The forbidden gap is 0 eV for NaAg2, 3.3 eV for Bi0.5Na0.5TiO3, 3.88 eV for Na3Sn2ClF6, 6.0 eV for NaAl11O17, 6.16 eV for Cs2NaY0.997Ce0.003Br6 and 3.13 eV for NaBiMo1.5W0.5O8.